Measured properties

formula, source, unit cell
"YInO3 (P63cm, powder)", measured, "a = 6.273 Å, c = 12.256 Å"
La0.7Sr0.3TiO3 (Pnma), measured, a = 5.555 Å
DyCuPb (P63mc), measured, "a = 4.571 Å, c = 7.345 Å"
"EuAl2.994Cr0.006B4O12 (R32, 300 K)", measured, a = 9.312 Å
"CsEuBr3 (Pnma, 299 K)", measured, "a = 8.303 Å, b = 11.785 Å, c = 8.242 Å, 40.32 Å³ per atom"
"Ba2YIr0.78Sb0.22O6 (Fm-3m, cubic double perovskite, 300 K)", measured, a = 8.364 Å
HoBRh3 (Pm-3m), measured, "a = 4.151 Å, 14.30 Å³ per atom"
Tb2Ti3Si4 (P41212), measured, "a = 7.006 Å, c = 12.875 Å, 17.55 Å³ per atom"
HfHg3(SeCl3)2 (P21/c), measured, b = 7.499 Å
"H5C5SNO (Pbca, 295 K)", measured, "a = 8.352 Å, b = 10.664 Å, c = 12.65 Å, 10.83 Å³ per atom"
"U3Fe2Ge7 (Cmmm, 293 K)", measured, "a = 4.167 Å, b = 24.982 Å, c = 4.156 Å, 18.02 Å³ per atom"
PrP2H7O7 (P212121), measured, "a = 6.656 Å, b = 7.154 Å, c = 16.551 Å, 11.59 Å³ per atom"
"HoCo2Si2 (I4/mmm, polycrystal)", measured, "a = 3.887 Å, c = 9.688 Å"
SrAgIn (Imm2), measured, "a = 4.959 Å, b = 7.947 Å, c = 8.519 Å"
Na2PSe3 (Cmce), measured, "a = 11.836 Å, b = 13.311 Å, c = 8.061 Å"
Sr4P5Pd5 (Cmcm), measured, "a = 4.177 Å, b = 31.377 Å, c = 8.581 Å, 20.08 Å³ per atom"
"C6H7BrN (P-1, 298 K)", measured, 11.08 Å³ per atom
"V2CuH14C2N2O4F8 (P-1, 100 K)", measured, 9.03 Å³ per atom
Sr3Sb4S9 (Pna21), measured, "a = 16.579 Å, b = 24 Å, c = 4.09 Å, 25.43 Å³ per atom"
"ZrCu4Ag (F-43m, polycrystal)", measured, a = 6.96 Å
"H8C6SN2O4 (P21, 293 K)", measured, 10.66 Å³ per atom
SrSi3Au (I4mm), measured, "a = 4.409 Å, c = 9.947 Å"
"Ba2CdReO6 (I4/m, powder, 90 K)", measured, "a = 5.872 Å, c = 8.324 Å"
"NdNi4Ga (P6/mmm, powder, hexagonal CaCu5 type, 300 K)", measured, "a = 5.001 Å, c = 4.051 Å"
NbSbRu (F-43m), measured, a = 6.137 Å
"Ca2VP3H4O13 (C2/c, 296 K)", measured, 10.66 Å³ per atom
"Cs2CuCl2.9Br1.1 (I4/mmm, tetragonal layered, 295 K)", measured, "a = 5.253 Å, c = 16.554 Å"
Cs3CdBr5 (I4/mcm), measured, "a = 9.563 Å, c = 15.862 Å, 40.29 Å³ per atom"
KSm2Cl5 (P21/c), measured, 27.55 Å³ per atom
"MgH8Cl2O12 (C2, 348 K)", measured, 10.97 Å³ per atom
UAl2 (Fd-3m), measured, a = 7.744 Å
"NpCo2 (Fd-3m, powder)", measured, a = 7.043 Å